Dy2Mo2O7
Band gap: 0.17 eV

MoTe2
Band gap: 1.0 eV

AlMo3
Band gap: 0 eV

La2Mo3O12
Band gap: 3.6 eV

ZrMo2
Band gap: 0 eV

Mo2Ti2AlC3
Band gap: 0 eV